Table 1. Band gap of some solids
Material	E_g (eV)
Cs2Sn2IBr5	1.71
AsSBr	2.5
antimony sulfide bromide (SbSBr)	2.22
CsSn2Br5	3.3
Pb2.8SBr1.8I1.9	2.29
sodium bromide	7.5
Pb4SeBr6	1.6
Hg3AsS4Br	2.43
magnesium bromide	8.2
Cs3Bi2I6Br3	2.05